Laboratory data

PbF2 (Fm-3m): Approximate temperature slope dPt/dT of the observed pressure at which fluorite β-PbF2 transforms to orthorhombic Pnma α-PbF2 on compression (a sluggish change, so not the equilibrium boundary); negative means less pressure is needed when hotter by measurement -> value -3.6 MPa/K